Thallium lead triiodide possesses a forbidden gap of approximately 2.3 eV.

The forbidden gap is 0.46 eV in PbGd2Te4, against 0.19 eV in Tl4PbTe3.

It takes approximately 1.68 eV to lift an electron across the forbidden gap of Ag2PbGeS4.

How wide is the forbidden gap in Rb4Pb(PSe4)2? It's approximately 2.22 eV.

RbPbPSe4 is known to have a forbidden gap of around 2.07 eV.